SrMg₃SiN₄
Bandgap: 3.9 eV

osmium monosilicide
Bandgap: 0.34 eV

Ba₈Si₄₆
Bandgap: 0 eV

CeAu₂Si₂
Bandgap: 0 eV

ruthenium monosilicide
Bandgap: 0.26 eV

trichromium silicide
Bandgap: 0 eV